| formula | formation enthalpy [kJ/mol], experimental |
|---|---|
| CrO3 (Ama2, 298 K) | -587 |
| TiAl2.4Zn0.6 (Pm-3m, 300 K) | -144 |
| Fe3Se4 (C2/m, powder, 298.15 K) | -235 |
| KN3 (I4/mcm) | 1.381 |
| La5Pb3 (P63/mcm, 300 K) | -577 |
| YBr3 (R-3, 298 K) | -845.6 |
| Zr2Ni (I4/mcm, by direct synthesis calorimetry) | -93.5 |
| Cr2FeS4 (Fd-3m, powder, 298.15 K) | -488.4 |
| RhY (Pm-3m) | -152 |
| NaSb (P21/c, 298.15 K) | -62.75 |
| HgPt (P4/mmm) | -18.4 |
| CaSi2 (R-3m, 6-layer polytype, powder, 298 K) | -113.4 |
| TiAl (P4/mmm) | -72.7 |
| Y5Ge3 (P63/mcm, give or take 0.052, at 298 K) | -719 |
| PbF2 (Pnma, 298.15 K) | -677 |
| SmFeO3 (Pnma, 298.15 K) | -1355 |
| BaCeO3 (Pnma, 298.15 K) | -1690 |
| AuSc (Pm-3m) | -152 |
| MgB20 (R-3m, 298 K) | -179 |
| SnSb4Te7 (P-3m1, powder, 298 K) | -202.4 |
| Mn2O3 (Ia-3, powder, 298.15 K) | -961.5 |
| La2O3 (P-3m1, 298 K) | -1790 |
| SrTiO3 (Pm-3m, perovskite) | -1653 |
| VPt2 (Immm) | -111.6 |